| Crystal | E_g (eV) |
|---|---|
| V2AsC | 0 |
| LiAsSe2 | 1.06 |
| GaP0.5As0.5 | 2.03 |
| Zn3As2 | 0.93 |